The band gap of Rb2InP2S7 is 3.23 eV.

Li3AlP2 is a semiconductor whose band gap is 2.75 eV.

Going from thallium tetrathiophosphate (Tl3PS4) to Na0.3K0.7Ag2PS4, the band gap rises from 2.2 eV to 2.89 eV.